formula & method & value [1e5 1/(Ohm cm)] \\
\hline
LaCuO3 (R-3c, film, 295 K): Approximate room-temperature electrical conductivity (inverse resistivity) of a pseudocubic (110) LaCuO3 film under -1.3% biaxial in-plane epitaxial strain (negative is compressive; not uniaxial along [0001]). It conducts better than films at -0.2% and +0.8%, which the authors ascribe partly to fewer oxygen vacancies & experiment & 1.5 \\